formula, source, value [A]
Ta5Si3 (I4/mcm): Lattice constant a of Ta5Si3 in its low-temperature tetragonal Cr5B3-type form (I4/mcm), experimental, 6.519
"AlF3 (R-3c, powder, 295 K): Hexagonal lattice constant c when compressed to 49.3 GPa (12.4456 Å at zero pressure)", experimental, 11.96
InP (F-43m): Lengthening of the Ga-P nearest-neighbour bond on going from pure GaP to the limit of dilute Ga on In sites in InP (positive means longer in InP), experimental, 0.038
"BaO2 (I4/mmm, powder, 300 K): Shortest O···O contact between neighbouring peroxide groups in the high-pressure Cmmm phase of BaO2 at 49.4 GPa (against 3.31 Å in the I4/mmm phase at ambient pressure)", experimental, 2.43
"TaRu (P4/mmm): Cubic lattice constant of the CsCl-type (Pm-3m) form of TaRu, the high-temperature parent of the tetragonal phase; the record gives no measurement temperature", experimental, 3.187
CeO2 (Fm-3m): Ce-O nearest-neighbour bond length in CeO2 with 15% of the Ce replaced by La, experimental, 2.338
"Al2O3 (R-3c): Length of the three longer Fe-O bonds around dilute Fe3+ substituting for Al in corundum (1500 wt ppm Fe), longer than the corresponding Al-O bonds of 1.97 A in pure Al2O3", experimental, 2.05
"Al (Fm-3m): Average nearest-neighbour distance, from the lattice parameter, in the fcc solid solution of Al with 20 at.% Ag, almost unchanged from 2.863 Å in pure Al", experimental, 2.864
"ZrSiO4 (I41/amd): Ti-O bond length around dilute Ti replacing Si on the tetrahedral site of zircon, in crystals grown at 1 bar and 1300 C (the length itself, not a change)", experimental, 1.76
"CeO2 (Fm-3m, polycrystal): Approximate La-O nearest-neighbour bond length in Ce1-xLaxO2-d, reached after a slight rise with La content over x = 0.1 to 0.4", experimental, 2.46
"Mg3BN3 (P63/mmc, powder): Lattice constant c (along the linear N-B-N units) of the high-pressure orthorhombic Pmmm phase, one formula unit per cell, formed from the hexagonal P63/mmc phase (a = 3.5445 A, c = 16.0354 A, two formula units)", experimental, 7.7005
"MnHO2 (P21/c, (Pnma setting): Lattice constant c (Pnma setting, the middle-length axis) of MnOOH in the Pnma groutite structure instead of P21/c manganite; absolute value, not a change", experimental, 4.554
"GeTe (Fm-3m, 293 K): Lattice constant c of the Pnma phase (GeTe-III, beta-GeSe type, 4 formula units per cell) that forms from rocksalt GeTe under pressure, measured at 18.8 GPa", experimental, 5.698
"Pt (Fm-3m): Cubic lattice constant of fcc Pt compressed to 21.4 ± 1.4 GPa (ruby scale, helium medium) at room temperature, down from 3.92268 A at ambient pressure", experimental, 3.836
"LaMnPO (P4/nmm, powder): Lattice constant a of tetragonal LaMnPO under a pressure of 14 GPa, down from 4.05786 A at zero pressure", experimental, 3.9534
"Sb2Se3 (Pnma, powder, 300 K): Site-averaged Sb1-(Se/S)3 bond length in the SbX3 pyramid with one third of the Se replaced by S (Sb2Se2S), shortened from 2.674 Å in pure Sb2Se3", experimental, 2.596
"K2PdBr4 (P4/mmm, 290 K): Mean Pd–halogen bond length over the shared Br/Cl site in K2PdBr1.52Cl2.48 (62% of Br replaced by Cl), shorter than the 2.444 Å of pure K2PdBr4", experimental, 2.385
"In2FeS4 (Fd-3m, powder): Cubic lattice constant of inverse-spinel FeIn2S4 in its paramagnetic state (Fe moments present but disordered, well above the 11.4 K magnetic transition); an absolute value, not a change", experimental, 10.613
"MnCuAs (P4/nmm, film): Out-of-plane lattice constant c of tetragonal CuMnAs at about zero biaxial (001) strain: film on GaAs relaxed by misfit dislocations, in-plane a = 3.822 A; the reference for the tensile-strained film on GaP (a = 3.853 A, c = 6.278 A)", experimental, 6.299
"BaO (Fm-3m, 295 K): Lattice constant a of the tetragonal PH4I-type (P4/nmm, two formula units per cell) phase formed from rocksalt BaO, measured under a pressure of about 180 kbar at room temperature", experimental, 4.397
In2O3 (Ia-3): Lattice constant of bixbyite (In1-xGax)2O3 extrapolated to x = 1 by a linear fit to relaxed lattice constants measured for x = 0 to 0.18; it falls roughly linearly with Ga from about 10.117 Å in pure In2O3, experimental, 9.365
"Ti3GeC2 (P63/mmc, powder, 295 K): Lattice constant c under a quasi-hydrostatic pressure of 12.05 GPa at room temperature, down from 17.80 A at zero pressure", experimental, 17.47
"KBe2BO3F2 (R32, powder, 295 K): Lattice constant a (hexagonal axes) of the centrosymmetric R-3c polymorph of KBe2BO3F2, at ambient pressure and room temperature; the R32 phase measured in the same work has a = 4.429 A, so no change", experimental, 4.429
"CaMoO4 (I41/a): Lattice constant c of scheelite CaMoO4 under a hydrostatic pressure of 5.71 GPa, down from 11.425 A at ambient pressure", experimental, 11.119